CdLa2O2Se2 has a 3.3 eV band gap. The valence and conduction bands of silver molybdate (Ag2MoO4) are separated by around 3.38 eV.